| Crystal | E_g (eV) |
|---|---|
| Cu2GeS1.8Se1.2 | 1.43 |
| MnTa3S6 | 0 |
| Y3GaS6 | 2.88 |
| Zn0.05Cd0.95S | 2.48 |
| Pb9Sb22S42 | 1.48 |
| CdGa2S2Se2 | 2.67 |